Values from experiment

- Ba2B6H4O13 (P21, 296 K): unit cell (experimental) 9.86 Å³ per atom
- DyMn6Sn6 (P6/mmm): unit cell (experimental) a = 5.529 Å, c = 9.013 Å
- ZnH10C4N6Cl2O4 (P21/c): unit cell (experimental) 10.23 Å³ per atom
- BaAuMg (Pnma): unit cell (experimental) c = 9.241 Å
- ZnAl2Se4 (I-4): unit cell (experimental) a = 5.49 Å
- Cs2CdCl4 (I4/mmm): unit cell (experimental) a = 5.26 Å, c = 16.88 Å, 33.36 Å³ per atom
- Ba2YTaO6 (Fm-3m, powder): unit cell (experimental) a = 8.42 Å
- TlAsS2 (P21/c): unit cell (experimental) 25.65 Å³ per atom